Take the band gap of Li5AlSe4 to be approximately 3.65 eV. Be3Al2Si6O18 is known to have a band gap of 8.9 eV. Another example is AlN, with a band gap of around 6.2 eV. Os4Al13 has no band gap: it is a metal. The accepted value for the band gap of Cu1.1Al0.9Se1.9 is 2.61 eV. The band gap of Tb2Al3Si2 is 0 eV, as it is metallic. The band gap of Al23O27N5 is around 6.2 eV. MnAl6 has a band gap of 0 eV. It is a metal. The band gap of Al0.2Ga0.8Sb (0.94 eV) is narrower than that of BaAlBO3F2 (7.52 eV).